Measured properties

compound	unit cell (experimental)
BaCINO (Pnma, 298 K)	a = 8.55 Å, b = 4.75 Å, c = 11.6 Å, 23.5 Å³ per atom